Table 8. Band gap of some solids
Material	E_g (eV)
PbBi2O6	1.92
Na3C3N3O3	5.06